Experiment gives PdPtF6 (R-3) a unit cell of a = 5.038 Å, c = 14.316 Å, 13.11 Å³ per atom. Experiment gives Cr2ReO6 (P42/mnm, powder) a unit cell of a = 4.542 Å, c = 8.917 Å.